Li₂TeS₃
Band gap: 1.95 eV

LiGaTe₂
Band gap: 2.31 eV

CuTeI
Band gap: 1.4 eV

Ag₂SnTe₃
Band gap: 0.08 eV

AuIn₅Te₈
Band gap: 0.77 eV

Rb₂TeI₆
Band gap: 1.43 eV